Band gap
- Na4SnSe4: 2.17 eV
- Li2CoSnS4: 2.42 eV
- NbSn2: 0 eV
- Tl0.8In0.8Sn0.2Se2: 1.79 eV
- PtSn: 0 eV
- Tl0.9In0.9Sn0.1Se2: 1.66 eV
- YbZnSn: 0 eV
- Tl2Sn(AsSe3)2: 1.08 eV
- K2BaSnS4: 3.09 eV
- tritin tetranitride (Sn3N4): 1.55 eV